Table 1. Bandgap of some solids
Material	E_g (eV)
AgSbO3 (ilmenite)	2.4
Ba3Sc2Cu2Se2O5	3.09